{"formula": "HgI2O6 (P21)", "source": "experimental", "unit cell": "15.78 Å³ per atom"}
{"formula": "LaCrGe3 (P63/mmc, powder, 295 K)", "source": "experimental", "unit cell": "a = 6.176 Å, c = 5.745 Å"}
{"formula": "Ce6S4BrN3 (Pnma)", "source": "experimental", "unit cell": "a = 11.523 Å, b = 4.075 Å, c = 27.474 Å, 23.04 Å³ per atom"}
{"formula": "BaPtSi3 (I4mm, powder)", "source": "experimental", "unit cell": "a = 4.409 Å"}
{"formula": "La(As3Os)4 (Im-3, 295 K)", "source": "experimental", "unit cell": "a = 8.542 Å"}
{"formula": "ZnCr2O4 (Fd-3m, 298 K)", "source": "experimental", "unit cell": "a = 8.329 Å, 10.32 Å³ per atom"}
{"formula": "KBH5C5NOF4 (Pbcm, 98 K)", "source": "experimental", "unit cell": "a = 8.556 Å, b = 13.869 Å, c = 6.984 Å, 11.51 Å³ per atom"}
{"formula": "YCo0.493Ge2 (Cmcm)", "source": "experimental", "unit cell": "a = 4.103 Å, b = 16.034 Å, c = 4.006 Å"}
{"formula": "YPd2P2 (I4/mmm, powder, ThCr2Si2-type tetragonal, 300 K)", "source": "experimental", "unit cell": "a = 4.05 Å, c = 9.84 Å"}
{"formula": "Sr3(PO4)2 (R-3m)", "source": "experimental", "unit cell": "a = 5.39 Å"}
{"formula": "Sr2MnWO6 (P21/c, powder, 295 K)", "source": "experimental", "unit cell": "b = 5.675 Å"}
{"formula": "Sb2H18C6BrN (P21/c, 197 K)", "source": "experimental", "unit cell": "11.77 Å³ per atom"}